Bandgap
- Ce₃Cl(SiS₄)₂: 2.77 eV
- CeN: 0 eV
- BaCeCuS₃: 1.8 eV
- CeIrGe₃: 0 eV